LaCl3 is an insulator. Its band gap is around 7.0 eV.

Another example is CsPb2Cl3.57Br1.43, with a band gap of 4.1 eV.

Cs4Cd(BiCl6)2 possesses a band gap of 3.2 eV.

Bi2YO4Cl's band gap is approximately 2.5 eV.

Consider PbCl2, which has a band gap of around 4.88 eV.

The band gap is 4.39 eV in CuAlBr3Cl, against 4.03 eV in Cs2SnCl4.86Br1.14.

For Hg3Te2Cl2, the band gap is approximately 2.63 eV.

NbS2Cl2 is known to have a band gap of 1.89 eV.

$E_g$(Gd2Cl3) = 0.85 eV.